Reported measurements

composition & method & unit cell \\
\hline
ZrCu (Pm-3m) & experiment & a = 3.256 Å \\
BaBrF (P4/nmm) & experiment & a = 4.508 Å, c = 7.441 Å, 25.20 Å³ per atom \\
AlN0.978O0.022 (P63mc) & experiment & a = 3.111 Å \\
H12C2SO4 (P21/c, 195 K) & experiment & 9.34 Å³ per atom \\
LiMo3O9 (P-1) & experiment & 13.27 Å³ per atom \\
YNi3 (R-3m) & experiment & a = 4.978 Å, c = 24.449 Å, 14.57 Å³ per atom \\
KTb2CuS4 (Cmcm) & experiment & a = 3.968 Å, b = 13.424 Å, c = 13.71 Å, 22.82 Å³ per atom \\
H3C3BrO2 (Cmc21, 100 K) & experiment & a = 6.309 Å, b = 10.727 Å, c = 6.391 Å, 12.01 Å³ per atom \\
La3CuSiS7 (P63, 100 K) & experiment & a = 10.323 Å, c = 5.799 Å \\
KMgPO4 (P21/c, 295 K) & experiment & a = 8.549 Å, b = 5.078 Å, c = 18.996 Å \\
C9H14Cl6N2O4 (P21, 293 K) & experiment & a = 6.337 Å, b = 19.79 Å, c = 6.947 Å \\
Eu(FeAs)2 (I4/mmm, powder, 295 K) & experiment & a = 3.91 Å, c = 12.136 Å \\
C7H5ClO2 (P-1, 296 K) & experiment & 11.37 Å³ per atom \\
Ba2PbO4 (I4/mmm) & experiment & a = 4.296 Å, c = 13.3 Å, 17.53 Å³ per atom \\
Cs2Hg3Sn2S8 (P-1) & experiment & b = 7.878 Å \\
SrSO4 (Pnma) & experiment & a = 8.36 Å, b = 5.352 Å, c = 6.858 Å, 12.79 Å³ per atom \\
CoB2P3H26C6N6O13 (C2/c, 293 K) & experiment & 8.10 Å³ per atom \\
KCeSe2 (R-3m, 300 K) & experiment & c = 22.776 Å \\
CaF2 (Fm-3m) & experiment & a = 5.463 Å \\
Fe9Cu9S16 (P-42m) & experiment & a = 10.585 Å, c = 5.383 Å, 17.74 Å³ per atom \\
TlTe (I4/mcm) & experiment & a = 12.961 Å, c = 6.18 Å \\
Na4Ge2Te5 (P-1) & experiment & 31.18 Å³ per atom \\
MnSn2 (I4/mcm, 157 K) & experiment & a = 6.644 Å, c = 5.421 Å, 19.94 Å³ per atom \\
EuPd3S4 (Pm-3, charge-ordered cubic palladium bronze, 213 K) & experiment & a = 6.676 Å \\